Values from experiment

compound	unit cell (experimental)
Ni3S4 (Fd-3m, powder)	a = 9.489 Å
Cd2MoWO8 (I41/a)	a = 5.162 Å, c = 11.162 Å